Ti0.875V0.125O2
Bandgap: 2.59 eV

VRe3
Bandgap: 0 eV

vanadium tetrasulfide (VS4)
Bandgap: 1.0 eV

Ba3(VO4)2
Bandgap: 3.8 eV

vanadium-gallium
Bandgap: 0 eV

tetravanadium heptoxide (V4O7)
Bandgap: 0.15 eV